Take the band gap of NaBrO3 to be 4.85 eV. BiOBr is a semiconductor with a band gap of 2.75 eV. The valence and conduction bands of CrBr3 are separated by 1.48 eV. Zn2NBr is known to have a band gap of 3.28 eV. CsPbBr1.5Cl1.5 has a band gap of around 2.72 eV. How wide is the band gap in RbPb2Br4I? It's about 2.94 eV.